| Compound | Band-gap energy (eV) |
|---|---|
| FePd₃ | 0 |
| Pb₂Pd(SeO₃)₂Cl₂ | 1.96 |
| Pd₂Se | 0 |
| Y₃Pd | 0 |
| PdSb | 0 |
| P₃Pd₇ | 0 |
| PdAuScAl | 0 |
| BaPd(IO₃)₄ | 1.97 |
| K₂PdCl₄ | 1.83 |
| TmSbPd | 0.09 |